BiB2O4(OH) is a wide-gap material. Its band gap is 4.28 eV. For C4H8N2O3, the band gap is around 4.95 eV. The band gap of Na0.5Bi2.5Nb2O9 is around 3.46 eV. BaZr0.8Sn0.2O3's band gap is 4.5 eV. The band gap of Bi2W2O9 is 3.0 eV. Ca0.95Mn0.05MoO4 is a wide-gap material. Its band gap is 3.76 eV.